GdBi2ClO4
Band gap: 2.34 eV

Cu2PbO2
Band gap: 1.7 eV

BiOBr0.625I0.375
Band gap: 1.84 eV

ZrTiO4
Band gap: 3.65 eV

BiSbYO4Cl
Band gap: 2.35 eV

PrVO4
Band gap: 3.06 eV